With a forbidden gap of around 1.65 eV, europium sulfide (EuS) is a semiconductor.

What is the forbidden gap of Cu3DyS3? It is approximately 1.6 eV.

The forbidden gap of CuGaS0.5Se1.5 is around 1.87 eV.

What is the forbidden gap of GeSnS3? It is about 2.23 eV.